{"formula": "Ce11Ni4In9 (Cmmm, polycrystal)", "source": "experimental", "unit cell": "c = 3.78 Å"}
{"formula": "K2PdBr1.43Cl2.57 (P4/mmm, 290 K)", "source": "experimental", "unit cell": "a = 7.2 Å, c = 4.19 Å"}
{"formula": "Zr2Co0.583Ni0.417 (I4/mcm, 303 K)", "source": "experimental", "unit cell": "a = 6.42 Å, c = 5.38 Å"}
{"formula": "NaCrGe2O6 (C2/c, 295 K)", "source": "experimental", "unit cell": "11.4 Å³ per atom"}
{"formula": "Rb2O2 (Immm)", "source": "experimental", "unit cell": "b = 5.98 Å"}
{"formula": "Bi2SO2 (Pnnm)", "source": "experimental", "unit cell": "a = 3.87 Å"}
{"formula": "CrO2 (P42/mnm)", "source": "experimental", "unit cell": "a = 4.42 Å, c = 2.91 Å"}
{"formula": "TmZn (Pm-3m)", "source": "experimental", "unit cell": "a = 3.51 Å, 21.7 Å³ per atom"}